Gap
- Zn0.33Cd0.67Se: 1.99 eV
- Ag8SiSe6: 0.97 eV
- DyMo6Se8: 0 eV
- palladium(II) selenide (PdSe): 0.2 eV
- Ta2Se: 0 eV
- mercury indium selenide (HgIn2Se4): 1.45 eV